Al5C3N has a 2.2 eV band gap.

How wide is the band gap in cuprous aluminum tetrabromide? It's 4.39 eV.